Table 4. Band gap of some solids
Material	Eg (eV)
MnGa2S4	3.47
Cs2Mo12Se14	0
CdMoTeO6	3.59
Pb2MoO5	4.25
LuMo6S8	0
Ca0.95Mn0.05MoO4	3.76
Sr2FeMoO6	0
MoTe2	1.0
VMoO5	1.6
Sr2ZnMoO6	2.7